The energy gap is 4.18 eV for ScV0.2P0.8O4 and 1.9 eV for YZnAsO.